Table 9. Bandgap of some solids
Material	Eg (eV)
nickel aluminum oxide	3.34
Tb4O4Se3	1.38
Sr2Sb2S3O2	2.44
magnesium metasilicate (MgSiO3)	8.8
KSc(SeO3)2	5.4
Ga1.4In0.6O3	3.98